Li0.062Ni0.938O has a 3.89 eV band gap.

What is the band gap of trinickel nitride (Ni3N)? It has none, as it is a metal.